Some typical values of the band gap are 1.2 eV for Ag2O, 2.2 eV for AgF2, 1.0 eV for Ag2S (monoclinic), 2.12 eV for CsZnAgS2, 0 eV for Ag3Sb, 1.8 eV for AgGaSe2, 0 eV for Ag, 0.93 eV for Cu0.2Ag0.8InTe2, 1.43 eV for AgMnO2 and 0.73 eV for AgTe.